Table 5. Band gap of some solids
Material	E_g (eV)
SrPd2P2	0
Ba0.35Sr0.65Si2	1.15